The accepted value for the energy gap of V2O3 is around 0.6 eV. What is the energy gap of CuV2S4? It has none, as it is a metal. With an energy gap of 2.91 eV, Ti0.9375V0.0625O2 is a semiconductor. Lu0.5Yb0.5VO4 possesses an energy gap of 3.66 eV.